| formula | value [at% Ag], measured |
|---|---|
| TePb (Fm-3m, 648 K): Solubility limit of Ag in rock-salt PbTe, dissolved as Ag2Te and in equilibrium with Ag2Te, at 375 °C; the solubility rises with temperature (endothermic dissolution) | 0.5 |
| TePb (Fm-3m, 967 K): Solubility limit of Ag in rock-salt PbTe, dissolved as Ag2Te and in equilibrium with Ag2Te, at 694 °C; the solubility rises with temperature (endothermic dissolution) | 14.9 |